Li2Ti6O13 has a 3.52 eV band gap. How wide is the band gap in Li2In2GeS6? It's 3.45 eV.